Table 7. Bandgap of some solids
Material	E_g (eV)
Cu₂CdSnS₄	1.38
Cu₂MgSn₃S₈	1.65
SnC₂(SN)₂	3.37
Nb₂SnC	0
Sn (white)	0
La₂Sn₂O₇	4.5